Gap
- BaSe: 3.7 eV
- Ba₂LaBiO₆: 1.6 eV
- BaSrInO₃F: 4.08 eV
- BaV₂SeO₈: 2.13 eV
- BaZn₂As₂: 0.23 eV
- BaCuSF: 3.2 eV
- BaFe₂Al₉: 0 eV
- Ba₂DySbO₆: 4.52 eV
- Ba₂YTaO₆: 4.6 eV
- BaCoSO: 1.3 eV